Bandgap
- LuCo2: 0 eV
- CoLu3: 0 eV
- lutetium aluminum garnet: 7.0 eV
- Lu0.5Tm0.5VO4: 3.66 eV
- Lu2NiMnO6: 1.56 eV
- lutecium (Lu): 0 eV